| Compound | Eg (eV) |
|---|---|
| CsH₃(SeO₃)₂ | 4.77 |
| Li₂BaSiSe₄ | 2.47 |
| PbTe0.6Se0.35S0.05 | 0.31 |
| Rb₄Pb(PSe₄)₂ | 2.22 |